The valence and conduction bands of Ag3PS4 are separated by around 2.43 eV. Li3InP2 is a semiconductor with a band gap of 1.99 eV. It takes approximately 1.2 eV to lift an electron across the band gap of CuBi(PSe3)2. TlBiP2S6 is characterized by a band gap of 1.81 eV. Take the band gap of SrCd2P2 to be about 1.29 eV. ThP is a metal, with no band gap. InAs0.76P0.24 has a band gap of approximately 0.61 eV. LaOs4P12 is a metal, with no band gap. For Fe2P, the band gap is zero. The band gap of Zn3P2 is about 1.5 eV.